Ni3S2 (R32, at low temperatures, by heat-pulse calorimetry) by measurement -> Sommerfeld coefficient 8.1 mJ/(mol K²)
Ti5Re24 (I-43m, from the heat capacity, on a polycrystal) by measurement -> Sommerfeld coefficient 112 mJ/(mol K²)
CrAs (Pnma, roughly) by measurement -> Sommerfeld coefficient 7 mJ/(mol K²)
La7Pd3 (P63mc, above 1.45 K, from the normal-state heat capacity, on a polycrystal) by measurement -> Sommerfeld coefficient 50 mJ/(mol K²)
SrCu2As2 (I4/mmm, give or take 0.2, below 3.5 K, by relaxation calorimetry, on a single crystal) by measurement -> Sommerfeld coefficient 2.2 mJ/(mol K²)
Ca2InN (Cmcm, below 1.2 K, from the heat capacity, on a polycrystal) by measurement -> Sommerfeld coefficient 4.2 mJ/(mol K²)
LaRu4Sb12 (Im-3, at low temperatures, by thermal-relaxation calorimetry, on a single crystal) by measurement -> Sommerfeld coefficient 47 mJ/(mol K²)
GdRh2Si2 (I4/mmm, roughly, in the antiferromagnetic phase, below 5 K, from the heat capacity, on a single crystal) by measurement -> Sommerfeld coefficient 4 mJ/(mol K²)
LaCuGa3 (I4mm, from 2 to 7 K, from the heat capacity, on a polycrystal) by measurement -> Sommerfeld coefficient 4.2 mJ/(mol K²)
Ag2F (P-3m1) by measurement -> Sommerfeld coefficient 0.62 mJ/(mol K²)
Sc6FeTe2 (P-62m, from 1.9 to 3.5 K, from the heat capacity, on a polycrystal) by measurement -> Sommerfeld coefficient 73 mJ/(mol K²)
CeRhIn5 (P4/mmm, roughly, in a crystal that orders antiferromagnetically at 3.8 K) by measurement -> Sommerfeld coefficient 50 mJ/(mol K²)
Zr2Ru3Si4 (C2/c, with about 10% of impurities by volume, from 6 to 10 K, from the heat capacity, on a polycrystal) by measurement -> Sommerfeld coefficient 13 mJ/(mol K²)
BaO3Os (Pm-3m, from the heat capacity, on a polycrystal) by measurement -> Sommerfeld coefficient 17 mJ/(mol K²)
UAs2 (P4/nmm, at low temperatures, from the heat capacity, on a single crystal) by measurement -> Sommerfeld coefficient 12 mJ/(mol K²)
Sr2MoO4 (I4/mmm, below 10 K, by heat-pulse calorimetry, on a polycrystal) by measurement -> Sommerfeld coefficient 12 mJ/(mol K²)